Li4CdSn2S7 is known to have a band gap of 2.59 eV.

LiGaSiS4 has a band gap of about 4.11 eV.

Li2CuMo2O8 is a semiconductor with a band gap of about 1.54 eV.

Eg(Li2Mg2Ge2S6) = 3.18 eV.

With a band gap of 1.98 eV, LiZnN is a semiconductor.

LiGaSe2 is a wide-gap material with a band gap of 3.57 eV.